Experimental results

Experiments find that CaAgAs (P-62m, calorimetric) has a Debye temperature of 278 K.
Experiments find that Ag (Fm-3m, from the heat capacity) has a Debye temperature of 227 K.
Experiment gives Ti0.2233Hf0.2233Ta0.2233Nb0.33 (Im-3m, calorimetric) a Debye temperature of 198.1 K.
Experiment gives NiBi3 (Pnma, orthorhombic Pnma, calorimetric) a Debye temperature of 144 K.